Zr3Sn is a metal ($E_g$ = 0 eV). The band gap of Zr3Al3C5 is 0 eV, as it is metallic. Ti0.25Zr0.75 is a metallic conductor, and has no band gap. $E_g$(BaZrS3) = 1.81 eV. Zr3Ir is a metal, with no band gap. Consider BaHf0.331Zr0.669S3, which has a band gap of about 1.88 eV.